composition	value (experimental) [A]
GeTe (R3m, powder, 295 K): In-plane lattice constant of the doubled hexagonal cell (twice the standard a) at room temperature with 20% of Ge replaced by Sn, up from 8.332 Å in undoped GeTe	8.452
Sr3Ir2O7 (Ccce, film): Lattice constant along the long stacking axis (film normal) under biaxial, not uniaxial, compressive epitaxial strain of -0.67% in the IrO2 planes (negative is compressive); expanded from the bulk 20.879 A that the source quotes	21
Se (R-3m, powder, 295 K): Lattice constant c (hexagonal axes) of beta-Po-type Se at a pressure of 94 GPa	2.9086
InN (P63mc, film): Mean In-N nearest-neighbour bond length with 39.9% of the In in InN replaced by Ga (uncertainty 0.01 A; 2.15 A in pure InN)	2.13
NaCl (Fm-3m, 295 K): Cubic lattice constant of rock-salt (B1) NaCl compressed to its B1-to-B2 transition pressure, about 300 kbar, at room temperature (±0.004 A)	4.872
SiNi (P213, powder, 300 K): Lattice constant a of NiSi when it takes the orthorhombic Pmmn (distorted CuTi-type, four atoms per cell) structure instead of P213, at ambient pressure	3.2742
AlB2 (P6/mmm, powder, 298 K): In-plane lattice constant a at 298 K of the (0001) AlB2/MgB2 superlattice with one Al plane alternating with one Mg plane (n = 1, ordered MgAlB4, P6/mmm)	3.0471
CoPdO2 (R-3m, 300 K): Co-O bond length under 9.9 GPa of hydrostatic pressure at room temperature, down from 1.900 A at ambient pressure	1.876